Laboratory data

Experiments find that CdO (Fm-3m, to the B2 (CsCl) structure, by compression in a diamond-anvil cell) has a transition pressure of 90.6 GPa. Experiment gives CuWO4 (P-1, to the monoclinic wolframite type (P2/c), by x-ray diffraction, on a powder) a transition pressure of 10 GPa. Experiments find that GaS (P63/mmc, roughly, by x-ray diffraction, to another stacking of the layers) has a transition pressure of 2 GPa. Experiment gives BiTeI (P3m1, to an orthorhombic Pnma structure, by x-ray diffraction) a transition pressure of 8.8 GPa. Experiment gives FeSe (P4/nmm, to a hexagonal phase, at room temperature, by x-ray diffraction) a transition pressure of 8 GPa. Experiments find that CrPbO4 (P21/c, by optical absorption, on a natural single crystal, to another phase of monazite type) has a transition pressure of 3.5 GPa. Experiments find that ZnO (P63mc, to the rock-salt structure, at room temperature, by x-ray diffraction, on a powder) has a transition pressure of 10.1 GPa. Experiment gives P (R-3m, roughly, to the simple cubic structure, at room temperature, by Raman scattering, on a compressed single crystal of black phosphorus) a transition pressure of 11 GPa. Experiment gives Fe3O4 (Fd-3m, roughly, to an orthorhombic phase) a transition pressure of 22 GPa. Experiment gives Bi2Fe4O9 (Pbam, roughly, to a Pbnm structure with the 6.0 Å axis doubled, at room temperature, by x-ray diffraction) a transition pressure of 7 GPa. Experiment gives BaWO4 (I41/a, to the monoclinic fergusonite structure, at room temperature, by x-ray diffraction, on a powder) a transition pressure of 7.1 GPa. Experiments find that LiAl(SiO3)2 (C2/c, to a P2₁/c structure, with a hysteresis of 0.81 GPa, by x-ray diffraction, on a single crystal) has a transition pressure of 3.19 GPa. Experiment gives PbTe (Fm-3m, at room temperature, by infrared absorption, on thin flakes) a transition pressure of 5.7 GPa. Experiment gives NiH2SO5 (C2/c, to a triclinic structure) a transition pressure of 2.47 GPa. Experiments find that EuS (Fm-3m, to the CsCl type) has a transition pressure of 21.5 GPa. Experiments find that CeVO4 (I41/amd, to a monazite-type structure, at room temperature, by x-ray diffraction, on a powder) has a transition pressure of 5.6 GPa.